What is the band gap of HfNi2Sn? It has none, as it is a metal.

SrNi2As2 is a metal, with no band gap.

The accepted value for the band gap of ErNi0.96Sb is 0.1 eV.

CeNi has a band gap of 0 eV. It is a metal.